Bandgap
- CuAuSe4: 0.52 eV
- BeAu: 0 eV
- NdAl4Ge2Au: 0 eV
- Rb2Au2Cd2S4: 2.81 eV
- AuGa2: 0 eV
- Au0.5Pt0.5: 0 eV